Tricalcium divanadate is known to have an energy gap of 3.55 eV. The accepted value for the energy gap of Bi₅O₇I is around 2.59 eV. AgAl0.2Ga0.8O2 is a semiconductor whose energy gap is about 2.31 eV. For potassium chlorate(VII), the energy gap is 6.0 eV. It takes 1.99 eV to lift an electron across the energy gap of PrFeO₃. Consider silver molybdate, which has an energy gap of around 3.38 eV. Lithium magnesium germanate (Li₂MgGeO₄) (E_g = 5.47 eV) is an insulator. Consider Bi₄ClI₃O₄, which has an energy gap of 1.81 eV. With an energy gap of about 5.8 eV, Zn₄B₆O₁₃ is an insulator. Zn0.51Ga0.49N0.49O0.51 is a semiconductor. Its energy gap is about 2.65 eV.